The accepted value for the gap of BiOIO3 is 3.2 eV.

TaON (P21/c) (E_g = 2.4 eV) is a semiconductor.

How wide is the gap in BiOBr0.375I0.625? It's 1.76 eV.

The gap of SiHO0.14 is 2.47 eV.

Sr0.98Ba0.02SnO3 is a wide-gap material. Its gap is approximately 3.97 eV.

Ca3SiO is a semiconductor whose gap is approximately 0.87 eV.

Y2Ta2O5N2 (E_g = 2.2 eV) is a semiconductor.

Zr4Pd2O is a metallic conductor, and has no gap.

Calcium bismuth titanate exhibits a gap of about 3.36 eV.

AgIn0.95Sn0.05O2 has a 2.05 eV gap.